The band gap is 2.8 eV for lanthanum fluoride sulfide (LaSF) and 10.3 eV for rubidium fluoride.